TaCuS3 (E_g = 1.24 eV) is a semiconductor.

With a band gap of around 2.82 eV, chromium(III) tantalate is a semiconductor.

The accepted value for the band gap of SbTaO4 is approximately 3.7 eV.

How wide is the band gap in Sr2CrNbO6? It's 2.36 eV.

The band gap is 4.2 eV in Sr2InSbO6, against 3.2 eV in Sr3Ti2O7.

Strontium yttrium tantalate has a band gap of around 4.7 eV.

Sr2ZnMoO6 has a band gap of 2.7 eV.

SrLaCuS3 has a 1.86 eV band gap.

How wide is the band gap in Sr0.25Pb1.75GeSe4? It's around 1.45 eV.